| Compound | Energy gap (eV) |
|---|---|
| LaNiAsO | 0 |
| nickelous fluoride (NiF2) | 9.0 |
| TlNi2S2 | 0 |
| dinickel boride (Ni2B) | 0 |